Table 7. Forbidden gap of some solids
Material	Eg (eV)
SnSe0.7Te0.3	0.64
Ga4SnS7	3.1
SnZr0.58Ti0.42Se3	0.78
Cs2Sn2S6	2.44